[experimental] NbB2 (P6/mmm, polycrystal): Factor by which the calorimetric Debye temperature falls when a nominal 9% of the Nb in NbB2 is replaced by Ni (undoped value, 642 K, divided by the doped value): value = 1.28 ratio